Eg(BiGdO3) = 2.25 eV.

The accepted value for the forbidden gap of Gd2Cl3 is 0.85 eV.

Gd3Ga5O12 (Eg = 5.7 eV) is an insulator.

Take the forbidden gap of Gd2InSbO7 to be approximately 2.9 eV.

Consider BaGdCuSe3, which has a forbidden gap of 1.96 eV.

Another example is InGaZnO4, with a forbidden gap of about 3.5 eV.